Table 2. Forbidden gap of some solids
Material	$E_g$ (eV)
Mo₆I₂S₆	0
Cs₄PbI₆	3.38
BaNbO(IO₃)₅	3.64
RbI	6.1
CaI₂	6.0
I	1.3
Ba0.999Eu0.001ClI	6.26
Cs₂NaScI₆	3.1
Cs₂TeI₆	1.5
Cs₂NaYI₆	3.65